formula, source, formation enthalpy [kJ/mol]
"Co2MnSi (Fm-3m, powder, 298 K)", measured, -169.6
"RhGe (Pnma, by direct synthesis calorimetry)", measured, -110
Ti2N (P42/mnm), measured, -397.4
"KBr (Fm-3m, 298 K)", measured, -392.1
"MgPt3 (Pm-3m, powder, 298 K)", measured, -178
"CaFe(SiO3)2 (C2/c, 298.15 K)", measured, -2840
"NaNdF4 (P-6, 298 K)", measured, -2295
"LuO3Rh (Pnma, at 298 K, by a solid-electrolyte electrochemical cell)", measured, -1180
"SiMo3 (Pm-3n, give or take 0.016, at 298 K, by combustion calorimetry)", measured, -125
C9H6CrO3 (P21/m), measured, -441.4
"LaSb2 (Cmce, 300 K)", measured, -276
"MgSiO3 (P21/c, 298.15 K)", measured, -1545
"KTaO3 (Pm-3m, powder, perovskite)", measured, -1408
"K2TaCl6 (Fm-3m, powder, 298.15 K)", measured, -1684
"BaH2 (Pnma, 298.15 K)", measured, -190.1
CeGa2 (P6/mmm), measured, -213.3
"BaSi (Cmcm, give or take 0.03, by Knudsen effusion)", measured, -100